Q: What unit cell has been measured for H5C2N2O (P21/c, 173 K)?
A: 8.16 Å³ per atom.

Task: give the experimental result for YbSiAg (P-62m).
Answer: unit cell a = 6.932 Å, c = 4.118 Å, 19.04 Å³ per atom

Task: give the experimental result for ScVSe2O8 (P21/c, 298 K).
Answer: unit cell 14.49 Å³ per atom

Task: give the experimental result for CsCdC3S3N3 (P21/c).
Answer: unit cell 21.99 Å³ per atom

Q: What unit cell has been measured for GaP (F-43m, powder)?
A: a = 5.451 Å.

Q: What unit cell has been measured for ZnCu3H6Cl2O6 (R-3m)?
A: a = 6.834 Å, c = 14.075 Å, 10.54 Å³ per atom.

Task: give the experimental result for ZnH12C2S2N6O6 (Fdd2, 293 K).
Answer: unit cell a = 12.118 Å, b = 14.421 Å, c = 14.069 Å, 10.60 Å³ per atom

Q: What unit cell has been measured for Re2Te5 (Pbca)?
A: a = 12.958 Å, b = 14.24 Å, c = 13.034 Å, 28.63 Å³ per atom.

Task: give the experimental result for SrAlGeH (P3m1, powder, 295 K).
Answer: unit cell c = 4.969 Å

Q: What unit cell has been measured for Ni3(PO4)2 (P21/c)?
A: a = 5.83 Å, b = 4.7 Å, c = 10.107 Å.

Task: give the experimental result for Ni5SnB2O10 (Pnma).
Answer: unit cell a = 9.302 Å, b = 6.089 Å, c = 12.28 Å, 9.66 Å³ per atom

Q: What unit cell has been measured for AgC6O2N2H5S (P212121, 298 K)?
A: a = 5.071 Å, b = 7.297 Å, c = 20.238 Å, 11.01 Å³ per atom.

Task: give the experimental result for C4H9O2NS (P-1, 100 K).
Answer: unit cell 8.75 Å³ per atom

Q: What unit cell has been measured for C5H8ClN2O4 (P-1, 291 K)?
A: 10.02 Å³ per atom.

Task: give the experimental result for Nb4GaS8 (F-43m, 50 K).
Answer: unit cell a = 9.987 Å, 19.15 Å³ per atom

Q: What unit cell has been measured for Zr0.8519Sc0.1481O1.9259 (P42/nmc, nanostructure)?
A: c = 5.093 Å.